By experiment, one obtains for Cs3AgAs4Se8 (C2/c) a unit cell of 32.52 Å³ per atom.

Measurements on Ca2Fe2O5 (Pnma) yield a unit cell of a = 5.425 Å, b = 14.769 Å, c = 5.598 Å, 12.46 Å³ per atom.

Measurements on Pb3O2Cl1.09Br0.91 (Pnma) yield a unit cell of a = 11.917 Å, b = 5.819 Å, c = 9.663 Å.

By experiment, one obtains for BeH8N2F4 (Pnma) a unit cell of a = 7.646 Å, b = 5.918 Å, c = 10.43 Å, 7.87 Å³ per atom.

By experiment, one obtains for Ba2In5P5 (Pnma, 293 K) a unit cell of a = 17.257 Å, b = 4.16 Å, c = 17.49 Å, 26.16 Å³ per atom.

Measurements on C8H5N2 (C2, 163 K) yield a unit cell of 9.84 Å³ per atom.

By experiment, one obtains for La0.23Y1.77Ni6.50Mn0.34Al0.16 (P63/mmc, hexagonal Ce2Ni7-type) a unit cell of a = 5 Å, c = 24.322 Å.

By experiment, one obtains for K3Sb (Fm-3m) a unit cell of a = 8.493 Å, 38.29 Å³ per atom.

Measurements on GeI2 (P-6m2) yield a unit cell of a = 4.13 Å, c = 6.69 Å, 32.94 Å³ per atom.

Measurements on Sr2Li2AlP3O12 (P21/c, 293 K) yield a unit cell of 11.78 Å³ per atom.

By experiment, one obtains for TlFe2Se2 (I4/mmm) a unit cell of a = 3.89 Å, c = 14 Å.

Measurements on LaAgSeO (P4/nmm) yield a unit cell of a = 4.125 Å, c = 9.3 Å.

Measurements on Tb2CuB8O16 (P21/c) yield a unit cell of 9.87 Å³ per atom.

Measurements on La2O2S (P-3m1, powder) yield a unit cell of a = 4.052 Å.

By experiment, one obtains for MgTb (Pm-3m) a unit cell of a = 3.781 Å.

By experiment, one obtains for Sc0.98Bi0.02VO4 (I41/amd) a unit cell of a = 6.779 Å, c = 6.134 Å.